Take the band gap of B (β-rhombohedral) to be about 1.56 eV. The valence and conduction bands of Ba2Cd(BO2)6 are separated by approximately 4.59 eV. Dinickel boride is metallic, so its band gap is 0 eV. How wide is the band gap in LaBS3? It's around 3.18 eV.